Values from experiment

formula, source, unit cell
"C5H5O2 (P-1, 120 K)", experimental, 9.58 Å³ per atom
"C19H24N2O4 (C2/c, 295 K)", experimental, "a = 13.763 Å, b = 5.387 Å, c = 24.64 Å"